Values from experiment

formula & method & formation enthalpy [kJ/mol] \\
\hline
ZrMn2 (P63/mmc, powder) & experiment & -74.1 \\
ErGa3 (Pm-3m) & experiment & -206.4 \\
Li13Si4 (Pbam, at 298 K, from hydrogen sorption equilibria) & experiment & -417 \\
Cu27.5Ni27Sn45.5 (P63/mmc, 298 K) & experiment & -1820 \\